Band gap
- C22H14 (P-1): 1.78 eV
- Ni(HO)2: 3.5 eV
- europium(II) hydride: 1.85 eV
- Ba1.724H2.447Cl: 3.1 eV
- CH4N2O: 6.18 eV
- Zn2BHO4: 5.33 eV
- Bi2O2(OH)(NO3): 3.24 eV
- lanthanum(III) hydride (LaH3): 1.87 eV
- InOOH: 3.7 eV
- yttrium trihydride: 2.45 eV